compound, source, unit cell
Ca2P2H4O9 (P-1), experimental, 11.2 Å³ per atom
Li5BiO5 (Cm), experimental, 10.5 Å³ per atom
"Zr3Fe (Cmcm, polycrystal)", experimental, "a = 3.32 Å, b = 10.97 Å, c = 8.82 Å"
Bi0.93La0.07FeO3 (R3c), experimental, "a = 5.58 Å, c = 13.83 Å"
"ScPdGe (P-62m, powder)", experimental, c = 3.92 Å
Sn0.92Fe0.08O2 (P42/mnm), experimental, "a = 4.74 Å, c = 3.19 Å"
"RbFe2As2 (I4/mmm, tetragonal ThCr2Si2 type, 300 K)", experimental, "a = 3.87 Å, c = 14.46 Å"
"H8WC2N2O3 (C2, 298 K)", experimental, 9.5 Å³ per atom
BaMn0.4Fe1.6As2 (I4/mmm), experimental, "a = 4 Å, c = 13.12 Å"
"Al0.5In0.5N (P63mc, film)", experimental, a = 3.35 Å
"La3SbO7 (Cmcm, powder)", experimental, b = 7.64 Å
"Pt (Fm-3m, fcc)", experimental, a = 3.92 Å
"SrMn2P2 (P-3m1, trigonal CaAl2Si2-type, 300 K)", experimental, c = 7.14 Å
"Al13Tl3S21 (Cm, 295 K)", experimental, 22.8 Å³ per atom
"DyVO4 (I41/amd, powder)", experimental, "a = 7.12 Å, c = 6.29 Å"
"LaRh3B2 (P6/mmm, hexagonal kagome-layered structure)", experimental, "a = 5.48 Å, c = 3.14 Å"